Table 4. Band-gap energy of some solids
Material	E_g (eV)
NaCl	8.7
NaInS1.5Se0.5	2.89